NaBa4Ge3S10Cl is known to have a band gap of 3.49 eV.

Cu2.10Zn1.02Ge0.77Si0.20Se4 exhibits a band gap of 1.41 eV.

Y5Ge3 has no band gap: it is a metal.

HfGe is a metal, with no band gap.

With a band gap of 1.59 eV, Cu6GeWSe8 is a semiconductor.

Ge2Zr has a band gap of 0 eV. It is a metal.